Energy gap
- Ba3FeS4Cl: 1.65 eV
- iron monosilicide: 0.06 eV
- Fe2Ge2Yb: 0 eV
- YFO (YFeO3): 2.6 eV